Table 6. Band-gap energy of some solids
Material	$E_g$ (eV)
PtBiTe	0
Hg3In2Te6	0.72
PbBi2Te4	0.2
digallium tritelluride (Ga2Te3)	1.1
cadmium tellurite	3.9
Cu2ZnSiTe4	1.47
SnSe0.7Te0.3	0.64
copper(I) telluride	1.04
Cu3YTe3	0.72
Bi2TeO5	3.21